Bi2OS2
Band gap: 0.99 eV

CsSbS6
Band gap: 2.25 eV